Table 1. Band-gap energy of some solids
Material	Eg (eV)
Nd₄Se₃O₄	1.87
BiOF	3.6